Another example is Ba0.35Sr0.65Si2, with an energy gap of about 1.15 eV. E_g(barium chromate(VI)) = 2.63 eV. E_g(Ba2Mg(BO2)6) = 6.97 eV. The valence and conduction bands of barium bismuth niobate are separated by approximately 3.3 eV. For Ba3Ta2Se9, E_g = 1.6 eV. For BaFe2Al9, the energy gap is zero.